BaMg3SiN4's band gap is 4.0 eV. MgSe is a wide-gap material whose band gap is around 4.05 eV. Mg2Ge is a semiconductor. Its band gap is 0.54 eV. For MgY6Si2S14, E_g = 2.26 eV. The accepted value for the band gap of Li4MgGe2S7 is 4.12 eV. E_g(MgGa2Se4 (I-4)) = 2.96 eV. MgZn3Te4's band gap is around 2.4 eV. The band gap in MgNb2O6 amounts to 4.2 eV. Consider LiMgP, which has a band gap of around 2.43 eV. It takes about 2.0 eV to lift an electron across the band gap of Li0.02Mg0.99Zr0.99N2.